NaHfCuS3 has a band gap of approximately 1.5 eV. NaHfCuSe3 (Eg = 1.3 eV) is a semiconductor.